{"formula": "H2O (I41/amd): Energy by which ice VIII (I41/amd) lies above ordinary hexagonal ice Ih (the proton-disordered counterpart of Cmc21 ice XI, not ice XI itself) at zero temperature and pressure; positive means ice VIII is the less stable", "source": "experimental", "value [meV per H2O molecule]": 33}